Table 7. Band gap of some solids
Material	E_g (eV)
K₂Ag₂SnSe₄	1.8
Ag₃Sn	0
Cu0.8Ag0.2In5S8	1.34
Ag₈GeTe₆	0.43